For CdTl₂Se₄, the forbidden gap is about 0.84 eV. Ga0.2In1.8Se3 (E_g = 1.98 eV) is a semiconductor. The valence and conduction bands of CdSe are separated by about 1.74 eV. KHfCuSe₃ is a semiconductor. Its forbidden gap is 1.3 eV. MnGa₂Se₄ exhibits a forbidden gap of 2.5 eV. The forbidden gap of CuGa0.95In0.05Se2 is around 1.65 eV. Hg₃AsSe₄Br is a semiconductor. Its forbidden gap is 2.1 eV. The valence and conduction bands of PbVO₂(SeO₃)F are separated by around 2.69 eV. The valence and conduction bands of CuIn2Se3.5 are separated by about 1.22 eV. YSe has no forbidden gap: it is a metal.